Laboratory data

[experimental] La5Ti5O17 (P21/c, powder, monoclinic layered perovskite-related, n=5 member of AnBnO3n+2, 295 K): B' at zero pressure from Murnaghan fit to measured P-V data: value = 4.3 1
[experimental] FeNi3 (Pm-3m): L1_2 long-range atomic order parameter (1 is perfect order) of Ni3Fe with 3.7 at.% Cu mostly in place of Fe (74.6 Ni, 21.7 Fe) after a 600 h anneal between 600 and 300 degrees C; down from 0.75 for Cu-free Ni3Fe (75.5 at.% Ni) given the same anneal, which need not have reached equilibrium: value = 0.3 1
[experimental] TiN (Fm-3m): Mode Grüneisen parameter, -dln(frequency)/dln(volume), of the Raman band assigned to transverse acoustic (TA) phonons, on compression up to about 60 GPa (positive: frequency rises with pressure); uncertainty 0.17: value = 1.66 1
[experimental] YGa2 (P6/mmm, powder): Axial ratio c/a of the ambient AlB2-type phase under a hydrostatic pressure of 6.32 GPa, at the onset of the isostructural transition (0.977 at zero pressure): value = 0.949 1
[experimental] Fe3C (Pnma, powder, orthorhombic cementite, ferromagnetic, 300 K): K0' from compression, Scott et al. 2001: value = 5.2 1
[experimental] B12P2 (R-3m, powder, rhombohedral, alpha-boron related, 300 K): B0', Murnaghan fit to p-V data: value = 5.5 1
[experimental] SiC (F-43m): High-frequency (electronic) dielectric constant of SiC in the wurtzite (2H) structure, field parallel to c (the value itself, not a difference from zinc blende): value = 6.84 1
[experimental] Ag (Fm-3m): Pressure derivative of the bulk modulus, K0' = dK/dP at zero pressure, of fcc Ag (positive: stiffens on compression), from a Vinet fit to room-temperature X-ray volumes up to 165 GPa, with V0 = 17.051 A^3 per atom and K0 = 99.0 GPa: value = 6.19 1
[experimental] MgWO4 (P2/c, powder, wolframite): B0', third-order Birch-Murnaghan: value = 4.5 1
[experimental] CeScO3 (Pnma, powder, orthorhombic perovskite, 300 K): B0', Birch-Murnaghan fit to data up to 12.7 GPa (quasi-hydrostatic): value = 4 1
[experimental] AlCuS2 (I-42d, in the basal plane): EPR g factor of the paramagnetic moment of a dilute Ti3+ (3d1, spin 1/2) dopant in CuAlS2, with the field perpendicular to the tetragonal axis (absolute value, not a shift; the free electron has 2.0023; Ti amount not stated): value = 1.9784 1
[experimental] Si (Fd-3m, 295 K): elastoresistivity coefficient m12 (relative change of the resistivity along [100] per unit of tensile strain along [010], with the other strains zero; positive means that it rises) of p-type silicon, at room temperature: value = 1.7 1